Experimental results

formula	unit cell (experimental)
CeP2H2O6 (P-3m1, 293 K)	a = 5.686 Å, c = 5.61 Å, 14.28 Å³ per atom